| compound | unit cell, experimental |
|---|---|
| C5H5NO3 (P-1, 293 K) | a = 4.912 Å, b = 5.691 Å, c = 10.464 Å |
| CsVP2S7 (C2, 293 K) | 24.78 Å³ per atom |
| Zr2Ni0.3Fe0.7 (I4/mcm) | a = 6.444 Å, c = 5.485 Å |
| NaSb (P21/c) | 29.80 Å³ per atom |
| Ce2TeO2 (I4/mmm, powder) | a = 4.079 Å, c = 12.892 Å |
| Ti2FeNiSb2 (F-43m) | a = 5.911 Å |
| PbHfO3 (Pbam, film, 75 nm) | a = 5.88 Å, b = 11.63 Å |
| Pb0.94Sr0.06Zr0.53Ti0.47O3 (Cm, pseudorhombohedral monoclinic perovskite, 300 K) | c = 4.097 Å |
| CeNi0.8Pt1.2 (Fd-3m) | a = 7.58 Å |
| KReO4 (I41/a) | a = 5.66 Å, c = 12.677 Å, 16.92 Å³ per atom |
| V4GaS8 (F-43m) | a = 9.661 Å, 17.34 Å³ per atom |
| BaZn2Ge2 (I4/mmm, powder) | a = 4.533 Å, c = 10.583 Å |